| Compound | Eg (eV) |
|---|---|
| K2Na2Sn3S8 | 2.38 |
| Ca2Sn | 0.9 |
| Pt2SnU2 | 0 |
| MgSnN2 | 2.3 |
| YbCdSn | 0 |
| Sn3Th | 0 |
| ZnSnO3 | 3.5 |
| AgInSnSe4 | 0.94 |
| SnC2(SN)2 | 3.37 |
| Ce2Sn5 | 0 |